Band gap
- Sm2CuO4: 1.2 eV
- Sm4GaSbS9: 2.23 eV
- SmNbO4: 4.95 eV
- SmInO3: 4.12 eV
- Sm: 0 eV
- Sm2O3: 5.0 eV
- SmTaO4: 3.68 eV
- CaSnO3: 4.4 eV
- Tl2SnTe5: 0.25 eV
- Cs2Ag2SnS4: 2.72 eV